Reported measurements

- Fe5PB2 (I4/mcm, from magnetisation against temperature, on a polycrystal): Curie temperature (experimental) 640 K